Rb2CdP2Se6 has a band gap of 2.58 eV.

For YSeBO2, the band gap is 3.45 eV.

The valence and conduction bands of CuIn3Se5 are separated by about 1.21 eV.

Thallium monoselenide ($E_g$ = 0.74 eV) is a semiconductor.

The band gap in Li2In2GeSe6 amounts to 2.3 eV.

The band gap of Cu2.09Zn1.06Ge0.95Se4 (1.31 eV) is narrower than that of BaGa2SiSe6 (2.88 eV).

AgInSnSe4 ($E_g$ = 0.94 eV) is a semiconductor.

PbVO2(SeO3)F ($E_g$ = 2.69 eV) is a semiconductor.

What is the band gap of Sr2SnSe3F2? It is 2.24 eV.